Experimental results

By experiment, one obtains for Ge0.7Sn0.3Te (R3m) a unit cell of c = 10.722 Å.
Measurements on Fe7Sb10Br8O18 (P-1, 293 K) yield a unit cell of 18.91 Å³ per atom.
Measurements on MoPb2O5 (C2/m, powder) yield a unit cell of a = 14.217 Å, b = 5.787 Å, c = 7.329 Å.
Measurements on Ho4NiMg (F-43m) yield a unit cell of a = 13.552 Å.
Measurements on La1.85Ba0.15CuO4 (Cmce, 90 K) yield a unit cell of c = 5.351 Å.
Measurements on EuTmCuSe3 (Cmcm, powder) yield a unit cell of a = 4.057 Å, b = 13.378 Å, c = 10.448 Å.
Measurements on Ba0.1Eu0.9TiO3 (Pm-3m, 86% dense, 295 K) yield a unit cell of a = 3.907 Å.
By experiment, one obtains for In5Br7 (Cc) a unit cell of 33.73 Å³ per atom.
By experiment, one obtains for KMn2Ru2C4Cl2O24 (C2/m, 296 K) a unit cell of 18.31 Å³ per atom.
By experiment, one obtains for V (Im-3m, 298 K) a unit cell of a = 3.024 Å, 13.83 Å³ per atom.
By experiment, one obtains for Mn7Pb3O15 (Cmcm) a unit cell of a = 17.28 Å, b = 9.98 Å, c = 13.55 Å, 11.68 Å³ per atom.
By experiment, one obtains for K2NaNiF6 (Fm-3m, powder) a unit cell of a = 8.21 Å.